{"formula": "Mg (P63/mmc): Decrease of the lattice constant a of hcp Mg per at.% of Al replacing Mg in solid solution (positive means that a shrinks); slope of an empirical linear relation, a = 2.807 A + slope x (100 - at.% Al)", "source": "measured", "value [10^-3 A per at.% Al]": 4.0234}